Band gap
- Co4Sc5Si10: 0 eV
- CoP3: 0.43 eV
- CoSn: 0 eV
- PdCoO2: 0 eV